Table 3. Band-gap energy of some solids
Material	Eg (eV)
Au3Cu	0
KPAuSe3	1.93
AuSn2	0
B4Rh4Sm	0